Reported measurements

Experiment gives CaWO4 (I41/a, 300 K) an elastic constant C13 of 56.17 GPa.